Values from experiment

compound, source, Debye temperature [K]
"LaAgSb2 (P4/nmm, layered tetragonal Sb-square-net structure, calorimetric)", experimental, 260